Eg(BaTeO3 (P21/m)) = 3.7 eV. HoNi2B2C is a metal, with no band gap.